The band-gap energy is 3.0 eV for LaGaS₂O, 6.0 eV for La₂O₃, 3.14 eV for SrLa₂Ti₃O₁₀, 0 eV for LaRhSi₃, 0 eV for LaAlGe, 1.1 eV for LaMnO₃, 0 eV for LaGe, 3.4 eV for KLaGeS₄, 2.39 eV for La₂CrO₆ and 0 eV for LaCo₂P₂.